The forbidden gap of Cu3BiS3 (1.2 eV) is narrower than that of K2Cu2ThS4 (2.17 eV). For InSb2S4Cl, the forbidden gap is about 1.8 eV. NiS's forbidden gap is about 0.15 eV.